The conduction band of BaZrS3 lies 1.81 eV above its valence band.

The conduction band of YBa2Cu3O6 lies around 1.7 eV above its valence band.